{"formula": "FeSi2 (Cmce): Thermal activation energy of the Cr-related acceptor in p-type beta-FeSi2 (level above the valence band edge, positive into the gap), approximate, from Hall effect and resistivity", "source": "experimental", "value [meV]": 85}
{"formula": "MoSe2 (R3m, 3-layer polytype, nanostructure, 2 layers, 4 K): Splitting (magnitude, at zero applied field) of the lowest indirect Γ-K exciton in a two-layer rhombohedral MoSe2 sheet, between the states with the electron in one layer and in the other", "source": "experimental", "value [meV]": 43}
{"formula": "Ge(BiTe2)2 (R-3m, 10 K): Indirect bulk band gap of GeBi2Te4 with Ge and Bi intermixed on the cation layers (central layer about half Ge and half Bi, according to earlier X-ray work); the gap itself, not a shift, as no fully ordered crystal was measured", "source": "experimental", "value [meV]": 180}
{"formula": "C (Fd-3m): Thermal activation energy of the electrical resistance of n-type Li-implanted diamond in the low-temperature range of the Arrhenius plot (Li lattice site not stated; the n-type conduction disappears on annealing)", "source": "experimental", "value [meV]": 406}
{"formula": "CdTe (F-43m): Acceptor binding energy (level above the valence band maximum) of the chlorine A centre in CdTe, a Cl donor on a Te site paired with a neighbouring Cd vacancy, not the isolated Cl donor; uncertainty 3 meV", "source": "experimental", "value [meV]": 120}
{"formula": "LuNiSb (F-43m, polycrystal): Depth of the Fermi level above the valence-band top (high-temperature activation energy of the resistivity, not the band gap) in p-type LuNiSb with 10% of the Lu replaced by Sc; it rises from 10.2 meV in undoped LuNiSb, which the authors attribute to compensating donor defects", "source": "experimental", "value [meV]": 67.9}
{"formula": "Pd (Fm-3m, surface, (111) face, fcc, 300 K): work function change relative to clean Pd(111), minimum at 2.0 ML Cu", "source": "experimental", "value [meV]": -725}
{"formula": "GaSe (R3m): Acceptor ionisation energy (level above the valence-band top, positive = into the gap) in p-GaSe doped with 1 at.% Mn, from the thermal activation of the hole concentration; the lattice site of Mn is not stated", "source": "experimental", "value [meV]": 340}
{"formula": "CrB2 (P6/mmm, 5 K): Exchange constant times spin, J3*S, between third Cr neighbours in the (0001) plane (5.94 A apart), from measured magnons of the cycloidal state; H = sum of J Si.Sj, positive favours antiparallel spins; uncertainty 0.079 meV", "source": "experimental", "value [meV]": 1.965}
{"formula": "WSe2 (P63/mmc, film, 1 layer, 295 K): Redshift (positive = lower energy) of the room-temperature photoluminescence peak (optical gap) of monolayer WSe2 doped with 0.6% V on W sites, from 1.65 eV in the undoped monolayer", "source": "experimental", "value [meV]": 40}
{"formula": "EuCd2P2 (P-3m1, 4.2 K): decrease of the band gap in a magnetic field of 0.8 T", "source": "experimental", "value [meV]": 150}
{"formula": "La2NiO4 (Cmce, film, 12 nm, 25 K): Nearest-neighbour Ni-Ni exchange J1 (S = 1, each pair counted once, positive is antiferromagnetic) at nominally 0.0% biaxial strain in the NiO2 plane (on LSAT, a = 3.868 Å, equal to the source's bulk value); J1 rises with compression", "source": "experimental", "value [meV]": 30.23}
{"formula": "AlGaAs2 (F-43m): Ionisation depth of the deep donor's ground state below the L conduction-band minimum (positive = below L) in Si-doped AlxGa1-xAs near x = 0.55, the Al-rich end of a range over which it falls from 225 meV near x = 0.20; dilute doping", "source": "experimental", "value [meV]": 175}
{"formula": "ZnCu2SnSe4 (I-4): Thermal activation energy of p-type conduction in Cu-poor Cu2ZnSnSe4, attributed to the Cu vacancy acceptor (positive, measured from the valence band; the two Cu sites are not distinguished)", "source": "experimental", "value [meV]": 60}
{"formula": "Si (Cmcm, polycrystal): Fundamental (direct) band gap of silicon in the Ia-3 (BC8, Si-III) structure, from far-infrared absorption (absolute value, uncertainty 3 meV; diamond-cubic silicon has 1.1 eV)", "source": "experimental", "value [meV]": 30}
{"formula": "WSe2 (P63/mmc, film, 2 layers): Depth below the conduction band minimum (positive = below) of the onset of the lowest unoccupied in-gap state of a single top-side Se vacancy in the upper layer of bilayer WSe2 on graphene, by tunnelling spectroscopy", "source": "experimental", "value [meV]": 351}